Values from experiment

In the laboratory, K2H2C3S2O7F6 (P21/c) shows a unit cell of 12.89 Å³ per atom.
According to lab measurements, Al1.995Fe0.005SiO5 (Pnma) has a unit cell of b = 5.767 Å.
In the laboratory, Eu4Cl6O (P63mc) shows a unit cell of c = 7.156 Å.
In the laboratory, CHON2 (P21/c, 173 K) shows a unit cell of 10.72 Å³ per atom.
In the laboratory, MgSiO3 (R-3, powder, ilmenite, hexagonal setting) shows a unit cell of a = 4.722 Å, c = 13.56 Å.
In the laboratory, H5C5S2N5 (P21/c, 293 K) shows a unit cell of 12.59 Å³ per atom.
In the laboratory, Nb2S3O14 (Pna21, 153 K) shows a unit cell of a = 9.959 Å, b = 11.798 Å, c = 8.607 Å, 13.31 Å³ per atom.
In the laboratory, RbNd2I5 (P21/c) shows a unit cell of 41.13 Å³ per atom.
According to lab measurements, GdSF (P4/nmm) has a unit cell of a = 3.83 Å, c = 6.853 Å, 16.75 Å³ per atom.
In the laboratory, Sr5Al2F16 (Ccce) shows a unit cell of a = 7.449 Å, b = 12.471 Å, c = 14.141 Å, 14.28 Å³ per atom.
In the laboratory, CuH2SeO5 (P-1) shows a unit cell of 10.67 Å³ per atom.
According to lab measurements, C5H12MnN2O9 (P-1, 293 K) has a unit cell of 9.84 Å³ per atom.